The bandgap of tantalum disilicide is 0 eV, as it is metallic. What is the bandgap of ditantalum silicide (Ta₂Si)? It has none, as it is a metal. Mn₄Ta₂O₉ is known to have a bandgap of around 3.5 eV. How wide is the bandgap in RbTaGeS₅? It's 1.92 eV. TaGe1.5Si0.5 is metallic, so its bandgap is 0 eV. E_g(lanthanum tantalum oxynitride (LaTaON₂)) = 2.0 eV.